The conduction band of Pb4SeBr6 lies around 1.6 eV above its valence band.

CuAlBr3Cl is a wide-gap material with a band gap of about 4.39 eV.

For ScBr3, the band gap is around 3.5 eV.

The valence and conduction bands of K2TeBr6 are separated by about 2.17 eV.